| composition | unit cell, measured |
|---|---|
| Ca3AsN (Pnma) | a = 6.72 Å, b = 9.534 Å, c = 6.725 Å, 21.54 Å³ per atom |
| Hf0.75Ta0.25C0.97 (Fm-3m) | a = 4.59 Å |
| Mn0.64Pb0.16Bi2.16Te4 (R-3m) | a = 4.356 Å, c = 41.05 Å |
| Ba0.6Sr0.2Ca0.2TiO3 (P4mm, tetragonal perovskite, 300 K) | a = 3.95 Å, c = 3.972 Å |
| CaTiN2 (Pmmn, 293 K) | b = 3.937 Å |
| SrMnSb2 (Pnma, powder, orthorhombic Pnma, 300 K) | a = 23.044 Å, b = 4.38 Å, c = 4.423 Å |
| CoP3H16N4O11 (P21) | 8.92 Å³ per atom |
| Sc0.75Hf0.25Al3 (Pm-3m) | a = 4.091 Å |
| C6H5AsN2S2 (P-1, 93 K) | 12.93 Å³ per atom |
| KLiZnP2O7 (Pmc21) | a = 12.36 Å, b = 5.09 Å, c = 10.26 Å, 13.45 Å³ per atom |
| C7H13NO2 (P-1, 293 K) | 8.07 Å³ per atom |
| Fe2Cu2Ge4O13 (P21/m, 170 K) | 11.75 Å³ per atom |
| YbFeO3 (Pnma, powder) | a = 5.557 Å, b = 7.57 Å, c = 5.231 Å |
| CdS (P63mc, film) | a = 4.135 Å, c = 6.733 Å |
| Ca3AsCl3 (Pm-3m) | a = 5.76 Å |
| SiO2 (P3221, 295 K) | a = 4.916 Å, c = 5.408 Å |